Table 2. Bandgap of some solids
Material	Eg (eV)
LaHfO2N	3.35
LaBi2ClO4	2.79
LaSeF (P4/nmm)	2.2
La5Ti2AgS5O7	2.2